TlFeTe2 ($E_g$ = 0.42 eV) is a narrow-gap material.

What is the band gap of UTl3? It has none, as it is a metal.

$E_g$(Tl2In2SeS3) = 2.19 eV.

In0.75Tl0.25 is a metallic conductor, and has no band gap.